Band gap
- CFe2Si2Y2: 0 eV
- Tb2Mo3Si4: 0 eV
- Ba2Si5N8: 4.43 eV
- SrAuSi3: 0 eV
- Sc5Si3: 0 eV
- LaIrSi: 0 eV